Ni is a metal (Eg = 0 eV). The gap of EuNi2P4 is 0 eV, as it is metallic. For BiNi, the gap is zero. LaNi9Si4 has no gap: it is a metal. CeAl4Ni has a gap of 0 eV. It is a metal. CeIn2Ni9 is a metal, with no gap. Li0.031Ni0.969O's gap is 3.84 eV. NiBr2 possesses a gap of around 3.5 eV. FeNiSb6 exhibits a gap of 0.16 eV. Ni2P is a metal (Eg = 0 eV).